Measured properties

Researchers measured Ag (Fm-3m, surface, (100) face, fcc) and found that its work function is 4.6 eV.

When MoS2 (P63/mmc, monolayer, single layer) is measured, the work function is 4.5 eV.

Researchers measured LaB6 (Pm-3m, (110) face, 300 K) and found that its work function is 2.8 eV.

When FeSi2 (Cmce, film) is measured, the work function is 4.7 eV.

Researchers measured Cu (Fm-3m, surface, (100) face, fcc) and found that its work function is 4.7 eV.

Researchers measured Cu (Fm-3m, (112) face) and found that its work function is 4.5 eV.

When BaFe1.88Co0.12As2 (I4/mmm, surface, (001) face) is measured, the work function is 3.5 eV.

Researchers measured Cu (Fm-3m, film) and found that its work function is 4.6 eV.

Researchers measured La1.2Sr1.8Mn2O7 (I4/mmm, surface, (001) face, n=2 Ruddlesden-Popper, tetragonal, 60 K) and found that its work function is 3.6 eV.

Researchers measured Pd (Fm-3m, (111) face) and found that its work function is 5.9 eV.

When NaFeAs (P4/nmm, surface, (001) face) is measured, the work function is 2.5 eV.

Researchers measured CaFe2As2 (I4/mmm, surface, (001) face, 122-type iron arsenide) and found that its work function is 2.7 eV.

When Ti (P63/mmc) is measured, the work function is 4.3 eV.

Researchers measured Cu3BiS3 (P212121, film) and found that its work function is 4.8 eV.